Values from experiment

By experiment, one obtains for Mg2.7Na0.01Zn0.25Sb2 (P-3m1, FTIR optical absorption edge, 295 K) a band gap of 0.46 eV.

By experiment, one obtains for CuNbO3 (Pc, powder, diffuse reflectance) a band gap of 1.57 eV.

By experiment, one obtains for Bi0.6Sb1.4Te3 (R-3m, FTIR absorption edge) a band gap of 0.18 eV.

By experiment, one obtains for ZnSe (F-43m, free-exciton photoluminescence at room temperature) a band gap of 2.69 eV.

Measurements on SnS1.62Se0.38 (P-3m1, optical absorption, 300 K) yield a band gap of 1.79 eV.

Measurements on SrTiO3 (Pm-3m, film, cubic perovskite, UV-Vis absorption) yield a band gap of 3.21 eV.

By experiment, one obtains for AlCuS2 (I-42d, nanostructure) a band gap of 3.48 eV.

By experiment, one obtains for Cu3Cd2In3S8 (F-43m) a band gap of 1.43 eV.

Measurements on CuIn0.044Ga0.956Se2 (I-42d, optical absorption) yield a band gap of 1.71 eV.

Measurements on BAs (F-43m, cubic (zinc blende), UV-visible absorption, 300 K) yield a band gap of 1.82 eV.

By experiment, one obtains for Cu6Ge6O18 (R-3, powder, dehydrated dioptase type, UV-VIS reflectance, 300 K) a band gap of 3.47 eV.

By experiment, one obtains for EuFeO3 (Pnma, nanostructure, diffuse reflectance) a band gap of 2.31 eV.